K2Cu2Sn2Se6
Band gap: 1.04 eV

CuGaS0.5Se1.5
Band gap: 1.87 eV

CuGa3Se5
Band gap: 1.82 eV

CuCd2InSe4
Band gap: 1.05 eV